The conduction band of SbSeBr lies approximately 1.84 eV above its valence band. How wide is the energy gap in Ga2.5As1.5Se1.5? It's 1.6 eV. Pb0.91Ge0.09Se is a narrow-gap material whose energy gap is 0.28 eV. For CdGa₂S₂Se₂, the energy gap is 2.67 eV. The energy gap of BaZnSnSe₄ is 1.88 eV. Cu₆GeWSe₈ has a 1.59 eV energy gap. The conduction band of CuCrSnSe₄ lies 0.5 eV above its valence band. The conduction band of Cs₄GeP₄Se₁₂ lies about 2.0 eV above its valence band. The energy gap in KCeSe₄ amounts to 1.59 eV. The energy gap in Tl₄SnSe₄ amounts to 1.5 eV.